Ba₃SnSb₂Se₈ is a semiconductor whose band gap is around 0.97 eV.

For barium aluminum sulfide (BaAl₂S₄), the band gap is 4.1 eV.

For Ba₂As₂S₅, the band gap is 2.02 eV.

Ba1.764H2.529I has a band gap of 3.1 eV.

Barium silicide exhibits a band gap of 1.3 eV.

Ba₂FeSbS₅ (Eg = 0.95 eV) is a semiconductor.